The energy gap of YSi₂ is 0 eV, as it is metallic. YGa₅Co is a metal ($E_g$ = 0 eV). Another example is Y6Si2.5S14, with an energy gap of around 2.4 eV. The conduction band of CuYO₂ lies 3.5 eV above its valence band.